The band gap of tetravanadium heptoxide (V4O7) (0.15 eV) is narrower than that of chromium orthovanadate (CrVO4) (2.6 eV). Rubidium metavanadate (RbVO3) is a wide-gap material whose band gap is 3.1 eV. RbV3Sb5 is a metal (Eg = 0 eV).